CuInSnSe4 is known to have a gap of around 0.71 eV. SnS0.3Se0.7 is a semiconductor. Its gap is about 0.91 eV.